Band gap
- Mg2Ge0.8Si0.2: 0.71 eV
- NiPtSi: 0 eV
- SiP2: 2.0 eV
- LaNiSi: 0 eV
- Li2IrSi3: 0 eV
- Mn0.47Zn0.53SiN2: 3.8 eV
- PrCu2Si2: 0 eV
- Ca2Si: 0.9 eV
- Cu2ZnSiTe4: 1.47 eV
- Al2(FeSi)3: 0.18 eV